Task: give the experimental result for VPt3 (I4/mmm, at 4.2 K, by magnetisation measurements).
Answer: magnetic order ferromagnetic

Task: give the experimental result for CuF2(H2O)2(C4H4N2) (P21/c, monoclinic, ambient-pressure phase, 0.3 K).
Answer: magnetic order antiferromagnetic

Task: give the experimental result for Na2CrCl4 (P21/c, doubling the 3.9 Å axis, at 4.6 K, by neutron diffraction, on a powder).
Answer: magnetic order antiferromagnetic

Task: give the experimental result for EuMnAsF (P4/nmm, powder, ZrCuSiAs-type (1111) tetragonal, 10 K).
Answer: magnetic order antiferromagnetic

Task: give the experimental result for Ni50Mn33In17 (Fm-3m, cubic L2_1 austenite).
Answer: magnetic order ferromagnetic

Task: give the experimental result for BaMnSbF (P4/nmm, powder, tetragonal ZrCuSiAs-type, 4 K).
Answer: magnetic order antiferromagnetic

Q: What magnetic order has been measured for MnSnAu (F-43m)?
A: ferromagnetic.

Q: What magnetic order has been measured for Er2BaNiO5 (Immm, powder, orthorhombic Haldane spin-chain structure)?
A: antiferromagnetic.

Task: give the experimental result for AuPrSn (P63mc, with k = (1/2, 0, 0), at 1.6 K, by neutron diffraction and magnetometry).
Answer: magnetic order antiferromagnetic

Task: give the experimental result for NaCrSe2 (R-3m, in ferromagnetic layers stacked antiparallel along c, at 4.2 K, by neutron diffraction, on a powder).
Answer: magnetic order antiferromagnetic

Q: What magnetic order has been measured for SmCoAsO (P4/nmm, of the Co moments, by magnetisation and heat capacity, on a polycrystal, at low temperature, for Co)?
A: antiferromagnetic.

Task: give the experimental result for RbMnF3 (Pm-3m, in a G-type pattern, at low temperature).
Answer: magnetic order antiferromagnetic

Task: give the experimental result for Sm0.65Sr0.35MnO3 (P2/c, ceramic, monoclinically distorted perovskite, 39 K).
Answer: magnetic order ferromagnetic

Task: give the experimental result for CeAg2Ge2 (I4/mmm, by heat capacity, at low temperature).
Answer: magnetic order antiferromagnetic

Task: give the experimental result for DyGa2 (P6/mmm, by neutron diffraction, on a polycrystal, at low temperature).
Answer: magnetic order antiferromagnetic

Q: What magnetic order has been measured for KVOPO4 (Pna21, doubling the 6.4 Å axis, at 1.5 K, by neutron diffraction, on a powder)?
A: antiferromagnetic.